Eg(Pb2Se2O7) = 3.49 eV. SrPbO3 has a band gap of 1.76 eV. For La2PbSe4, Eg = 1.26 eV. TlPbI3 possesses a band gap of 2.3 eV.